The bandgap in NbS₂Cl₂ amounts to about 1.89 eV. How wide is the bandgap in RuS1.92? It's approximately 1.29 eV. For Nd₄InSbS₉, the bandgap is 2.12 eV. LiMo₆S₈ has a bandgap of 0 eV. It is a metal. The accepted value for the bandgap of ZnS0.5Te0.5 is approximately 2.36 eV. PbS₃Ta is a metal, with no bandgap. For BaHf0.64Zr0.36S3, Eg = 1.96 eV. AgLaSiS₄ (P21/c) (Eg = 3.33 eV) is a wide-gap material. Lithium gallium sulfide is known to have a bandgap of 4.15 eV. For KYbSiS₄, Eg = 2.34 eV.